Table 1. Energy gap of some solids
Material	Eg (eV)
Rb2TiCu2S4	2.19
ZnDy2S4	3.1
S	2.6
TlBiP2S6	1.81
SmSF	2.53
LiZnPS4	3.38